Reported measurements

Ho2CuGe4O12 (P-1) by measurement -> unit cell 13.06 Å³ per atom
CuRhO2 (R-3m) by measurement -> unit cell a = 3.08 Å, c = 17.09 Å
C7H4N2O2Se (P21, 273 K) by measurement -> unit cell 12.51 Å³ per atom
Ti3Si0.67Al0.33C2 (P63/mmc) by measurement -> unit cell a = 3.071 Å, c = 17.859 Å